For KSb, $E_g$ = 0.9 eV. KZrCuSe3 is characterized by a band gap of around 0.9 eV. K2V3O8 is a semiconductor. Its band gap is 0.5 eV. KGaGeSe4 is a semiconductor whose band gap is 2.32 eV. KEuSiS4 has a 1.72 eV band gap. What is the band gap of K3AgSn3Se8? It is 1.8 eV. Consider K7NbAs4, which has a band gap of about 1.8 eV. K2HgSnSe4 and K2SbF2Cl3 have band gaps of 2.01 and 4.01 eV, respectively. K0.8Ti1.73Li0.27O4 ($E_g$ = 3.79 eV) is a wide-gap material.